The gap is 0 eV for BaSn5 and 1.43 eV for Ba2AsSbSe5.